The accepted value for the band gap of BaZnGeSe₄ is about 2.46 eV. Li₂ZnGeSe₄ has a 2.5 eV band gap. Consider zinc manganese oxide, which has a band gap of approximately 1.7 eV. ZnBaOS's band gap is around 3.9 eV. LaZn₁₁ is metallic, so its band gap is 0 eV. The accepted value for the band gap of Na₆ZnSe₄ is 3.0 eV.